Cu2CdGeSe4 is a semiconductor. Its forbidden gap is approximately 1.2 eV. RuSi0.5Ge0.5 is a narrow-gap material with a forbidden gap of around 0.2 eV.